CsGaS3 (E_g = 2.78 eV) is a semiconductor.

For Cu0.65Ga0.615Ge0.375S2, the band gap is 2.36 eV.

The accepted value for the band gap of NiGa2S4 is approximately 1.5 eV.

Ga0.2In0.8Sb is known to have a band gap of approximately 0.23 eV.

Zn0.9Ge0.9Ga0.2N2 has a wider band gap (3.05 eV) than MnGa2Se4 (2.5 eV).